BiGdO3 (E_g = 2.25 eV) is a semiconductor. How wide is the band gap in GdAlO3? It's around 7.08 eV. Gd3Ga3Al2O12 exhibits a band gap of about 5.96 eV. Take the band gap of Gd2Cl3 to be approximately 0.85 eV.